## CoCrNi (Fm-3m, FCC solid solution, 293 K): intrinsic stacking fault on {111}, undoped alloy
Experimental results
value: 22 mJ/m2

## FeCoNiCr (Fm-3m, face-centered cubic solid solution): intrinsic stacking fault energy, fcc (111)
Experimental results
value: 27 mJ/m2

## CrCoNi (Fm-3m, face-centered cubic solid solution, 300 K): stacking-fault energy, approximate
Experimental results
value: 14 mJ/m2